What is the band gap of I? It is approximately 1.3 eV. SbI3(S8)3's band gap is around 2.52 eV. SnSe0.87S0.1I0.03 is a semiconductor. Its band gap is around 0.93 eV. Ga(IO3)3 possesses a band gap of 3.94 eV.